Band gap
- Mo3Ru: 0 eV
- RuSbTe: 0.5 eV
- Y3Ru4Ge13: 0 eV
- praseodymium ruthenate: 0.25 eV
- RuS1.96: 1.38 eV
- CsSbS6: 2.25 eV
- Mg(ScS2)2: 3.0 eV
- RuS1.95: 1.36 eV
- La2CuSbS5: 2.06 eV
- Gd2Ti2S2O5: 1.88 eV